The conduction band of KClO₃ lies 8.0 eV above its valence band.

Take the band gap of Li₂La₂Ti₃O₁₀ to be 3.64 eV.

E_g(Sr0.97La0.03TiO3) = 3.12 eV.

The accepted value for the band gap of Bi₂O₂(BO₂(OH)) is about 2.85 eV.

What is the band gap of MoH₂Te₂O₈? It is about 3.39 eV.

E_g(BaSrZnWO₆) = 3.5 eV.

BaTeO₃ (P21/m) and MgSn(OH)₆ have band gaps of 3.7 and 4.09 eV, respectively.

The conduction band of Y₃Fe₅O₁₂ lies about 2.8 eV above its valence band.

Consider BaTi(PO₄)₂, which has a band gap of around 3.8 eV.